Measured properties

| composition | unit cell, measured |
|---|---|
| Ti0.96V0.21Cr1.83 (Fd-3m) | a = 6.947 Å |
| U2N3 (Ia-3) | a = 10.699 Å, 15.31 Å³ per atom |
| H13C6NO4 (P21/c, 100 K) | 8.65 Å³ per atom |
| CsCu2F5 (P21/c, 293 K) | 15.53 Å³ per atom |
| Gd2Ru2O7 (Fd-3m, powder, cubic pyrochlore) | a = 10.234 Å |
| CoCu2GeS4 (I-42m) | a = 5.296 Å, c = 10.471 Å, 18.35 Å³ per atom |
| H5C5BrNCl (P21/m, 295 K) | 13.26 Å³ per atom |
| Ce2Pd2Sn (P4/mbm, tetragonal Mo2FeB2-type) | a = 7.765 Å, c = 3.902 Å |
| LiLa2RuO6 (P21/c) | 12.20 Å³ per atom |
| EuCrO3 (Pnma, powder, 295 K) | a = 5.511 Å, b = 7.629 Å, c = 5.346 Å |
| Li2HfTeO6 (R3, powder) | a = 5.164 Å, c = 13.782 Å |
| NaSbO3 (Pnma) | a = 5.438 Å, b = 7.662 Å, c = 5.382 Å, 11.21 Å³ per atom |
| Cs3YP2O8 (P21, 296 K) | 18.98 Å³ per atom |
| YbIr2 (Fd-3m) | a = 7.47 Å, 17.37 Å³ per atom |
| Sn2OF2 (C2/m) | a = 9.296 Å, b = 8.076 Å, c = 5.074 Å |
| AuN5O14 (P21/c, 293 K) | 13.02 Å³ per atom |